Values from experiment

[experimental] Fe2P2O7 (P-1): unit cell = 11.12 Å³ per atom
[experimental] Ca3CoIrO6 (R-3c, powder, 295 K): unit cell = a = 9.181 Å, c = 10.823 Å
[experimental] SmFePO (P4/nmm, powder): unit cell = a = 3.878 Å, c = 8.205 Å
[experimental] Li3As (P63/mmc, powder, 293 K): unit cell = c = 7.799 Å
[experimental] CaTi4Cu3O12 (Im-3): unit cell = a = 7.37 Å, 10.01 Å³ per atom
[experimental] V0.95Mo0.05O2 (P42/mnm, tetragonal rutile-type (average structure), 300 K): unit cell = a = 4.564 Å, c = 2.855 Å
[experimental] H2C2IF3 (I41/a, 185 K): unit cell = a = 20.419 Å, c = 4.791 Å, 15.61 Å³ per atom
[experimental] MgAl2O4 (Fd-3m, ceramic, cubic spinel, 300 K): unit cell = a = 8.085 Å